Reported measurements

formula	unit cell (lab-measured)
Ir0.101Pt0.899 (Fm-3m)	a = 3.919 Å
K2Ge2Se5 (P21/c, 100 K)	a = 9.98 Å, b = 9.705 Å, c = 23.184 Å
KNi2Se2 (I4/mmm, powder, ThCr2Si2-type tetragonal, 15 K)	a = 3.893 Å, c = 13.316 Å
NdH3(CO2)3 (R3m, 296 K)	a = 10.592 Å, c = 4.064 Å
ZnC3H8N2O6 (Pna21, orthorhombic polar formate perovskite, Pna2_1 setting, 120 K)	a = 8.671 Å, b = 7.72 Å, c = 11.487 Å
C5H9O4N (P21/c, 293 K)	8.07 Å³ per atom
Y0.25Eu0.75Pd3S4 (Pm-3n, cubic NaPt3O4 type, 300 K)	a = 6.674 Å
La2Fe25P12 (Pbam)	a = 14.756 Å, b = 18.149 Å, c = 3.636 Å, 12.48 Å³ per atom
Nd11Ni4In9 (Cmmm, polycrystal)	b = 22.084 Å
Na4UC3O11 (P-3c1)	a = 9.342 Å, c = 12.824 Å, 12.75 Å³ per atom
C6H6I2N2O (P-1, 293 K)	a = 7.693 Å, b = 7.741 Å, c = 8.184 Å
C14H16NiO2P2Se4 (P-1, 125 K)	12.31 Å³ per atom
UCuPO (P4/nmm)	a = 3.793 Å
AgSb0.996Ce0.004Te2 (Fm-3m, doped, disordered rock salt)	a = 6.066 Å
ScCd3 (P63/mmc)	a = 6.33 Å, c = 4.853 Å, 21.05 Å³ per atom
FeH12C2N2Cl4 (Pccn, 250 K)	a = 7.176 Å, b = 7.206 Å, c = 19.127 Å, 11.78 Å³ per atom
Ba8Al9.31Si36.69 (Pm-3n, powder, type I clathrate)	a = 10.51 Å
VCu2HO5 (Pnma)	a = 14.925 Å, b = 6.061 Å, c = 8.546 Å, 10.74 Å³ per atom
EuCd2As2 (P-3m1, trigonal, CaAl2Si2-type, 300 K)	a = 4.441 Å, c = 7.325 Å
C6H8B2O4 (P-1, 293 K)	a = 4.989 Å, b = 5.305 Å, c = 7.368 Å
GeSe (Pnma, orthorhombic layered)	a = 4.44 Å, b = 3.86 Å, c = 10.81 Å
FeH4(ClO)2 (C2/m)	b = 8.548 Å, c = 3.637 Å
NaMgBO3 (C2/c, 295 K)	10.02 Å³ per atom
V0.8Nb1.2SC (P63/mmc, 293 K)	a = 3.245 Å, c = 11.273 Å